E_g(Ca2CdP2) = 1.98 eV.

What is the band gap of Cd2Re2O7? It has none, as it is a metal.

Consider Cs4Cd(BiCl6)2, which has a band gap of approximately 3.2 eV.

Tl4CdI6 is a semiconductor whose band gap is 2.8 eV.